With a forbidden gap of 1.66 eV, HfS1.36Se0.64 is a semiconductor. With a forbidden gap of 1.87 eV, BaHf0.057Zr0.943S3 is a semiconductor. $E_g$(HfGeTe₄) = 0.6 eV. For HfV₂Ga₄, the forbidden gap is zero.